Measured properties

Experiment gives Hg3Se2Br2 (C2/m) a unit cell of 28.79 Å³ per atom.
Experiments find that CCl3 (Pnma, 85 K) has a unit cell of a = 11.21 Å, b = 10 Å, c = 6.331 Å, 22.18 Å³ per atom.
Experiment gives AgErS2 (Fm-3m) a unit cell of a = 5.512 Å.
Experiments find that Ca3GeN3 (R-3, powder) has a unit cell of a = 9.208 Å, c = 9.268 Å.
Experiment gives VNbTaTiMoW (Im-3m) a unit cell of a = 3.191 Å.
Experiment gives CdPtF6 (R-3) a unit cell of a = 5.116 Å.
Experiment gives NpH8C4Cl2O3 (C2/c, 100 K) a unit cell of 12.58 Å³ per atom.
Experiment gives LiFe2F6 (P42nm) a unit cell of a = 4.679 Å, c = 9.324 Å, 11.34 Å³ per atom.